| Crystal | Gap (eV) |
|---|---|
| palladium (Pd) | 0 |
| YbPd₂Si₂ | 0 |
| ErPdSb | 0.28 |
| PdTh₂ | 0 |
| LuPd₂Si₂ | 0 |
| LaPd₃ | 0 |
| V₃Pd | 0 |
| UPd₂In | 0 |
| Pd₃B | 0 |
| CePd₂Al | 0 |